Table 1. Band gap of some solids
Material	$E_g$ (eV)
Ga0.997B0.003Se	1.96
BaGa2SnSe6	1.95